The accepted value for the band gap of dibismuth trimolybdenum dodecaoxide (Bi2Mo3O12) is around 2.88 eV.

DyV2BiO8 is a semiconductor. Its band gap is 2.66 eV.